The bandgap is 1.7 eV in Th3N4, against 0.94 eV in Ca5Bi2(NH)2.

For Al5C3N, Eg = 2.2 eV.

Ca2BN2Cl has a wider bandgap (3.99 eV) than LuN (1.6 eV).

Ca3PbN is a metallic conductor, and has no bandgap.

C18H42Bi2I9N3 has a wider bandgap (2.02 eV) than Sr3BiN (0.89 eV).

Li3AlN2 has a bandgap of around 4.4 eV.

Another example is C8H6Cl2N2, with a bandgap of 3.8 eV.